| Crystal | Forbidden gap (eV) |
|---|---|
| chromium sulfide bromide (CrSBr) | 1.5 |
| chrome carbide | 0 |
| CrAsRh | 0 |
| chromium vanadate | 2.6 |
| La2CrO6 | 2.39 |
| lanthanum chromium oxide (LaCrO3) | 3.21 |